Cs2SnCl4.86Br1.14 is a wide-gap material. Its band gap is about 4.03 eV. For Bi₂BrIO₂, Eg = 1.86 eV. Bi₄Br₃IO₄ has a 2.02 eV band gap. MgBr₂ is known to have a band gap of around 8.2 eV.